For LiBa2GaS4, the energy gap is 3.54 eV.

Going from Ta2NiS5 to OsSbS, the energy gap rises from 0.27 eV to 1.2 eV.

Na3PS4 is characterized by an energy gap of 4.05 eV.

For Na3Cu4S4, the energy gap is zero.

The energy gap in HfS0.51Se1.49 amounts to around 1.35 eV.

Pu3S4 (Eg = 0.5 eV) is a semiconductor.

The conduction band of SrTb2S4 lies about 2.88 eV above its valence band.

Take the energy gap of LaSO to be 2.56 eV.

What is the energy gap of Cu0.645Ga0.615Ge0.38S2? It is 2.28 eV.